In the laboratory, Ce0.75Nd0.25O1.875 (Fm-3m, 293 K) shows a unit cell of a = 5.458 Å.